ThNF is known to have a band gap of 3.0 eV. Zn(OH)F possesses a band gap of about 3.6 eV. PrSF has a 2.6 eV band gap. The conduction band of RbF lies approximately 10.3 eV above its valence band.